Band gap
- As₃W₂: 0 eV
- WS₂: 1.35 eV